Pb2BO3Br
Bandgap: 3.33 eV

rubidium bromide
Bandgap: 7.4 eV

BiBr0.5I0.5
Bandgap: 0.1 eV

Ba1.812H2.618Br
Bandgap: 3.1 eV

BiOBr0.125I0.875
Bandgap: 1.75 eV

bismuth selenobromide
Bandgap: 1.5 eV

Cs2NaLa0.995Ce0.005Br6
Bandgap: 5.95 eV

lithium bromide
Bandgap: 7.6 eV

rubidium germanium tribromide (RbGeBr3)
Bandgap: 2.74 eV

cesium hexabromopalladate (Cs2PdBr6)
Bandgap: 1.6 eV